BaTeO₃ (P21/m)
Band gap: 3.7 eV

Ba₂CoWO₆
Band gap: 2.46 eV

EuNbO₄
Band gap: 4.73 eV

AgBiO₃
Band gap: 0.87 eV

Sr₂TiO₄
Band gap: 3.52 eV

NiMoO₄ (C2/m)
Band gap: 2.2 eV

UTeO
Band gap: 0 eV

Sr2Ni0.8Zn0.2TeO6
Band gap: 3.76 eV

Nb0.78Ta0.22CuO3
Band gap: 1.97 eV

Tb₂O₃
Band gap: 3.8 eV